| formula | value [cm-1 per % strain], measured |
|---|---|
| As (Cmce, film, 15.8 nm): Slope of the out-of-plane Ag1 Raman mode (about 220 cm-1) of black arsenic with uniaxial strain along the armchair direction ([001] in Cmce), fitted on the compressive side, 0 to -0.31%. Positive strain is tensile, so the mode stiffens on compression | -2.13 |
| C (P63/mmc, nanostructure, 1 layer): Shift of the Raman G (zone-centre E2g) mode of monolayer graphene per 1% of equibiaxial in-plane tensile strain (negative = softens under tension). Mean over flakes, +/- 5, for strains of up to about 0.3-0.4% | -62.3 |
| BN (P-6m2, nanostructure, 28 layers): Shift of the in-plane E2g Raman mode (fitted as one peak) of a 28-layer h-BN sheet per 1% of in-plane uniaxial tensile strain applied to its substrate; negative means softening under tension. Largest rate among the flakes studied; strain axis not indexed to the lattice | -11.9 |